The conduction band of AgGaGe2Se6 lies 2.15 eV above its valence band.

How wide is the gap in Ag8SnSe6? It's 0.82 eV.

K2ZnSe2 is characterized by a gap of 3.4 eV.

Hafnium(IV) selenide (HfSe2) exhibits a gap of approximately 1.13 eV.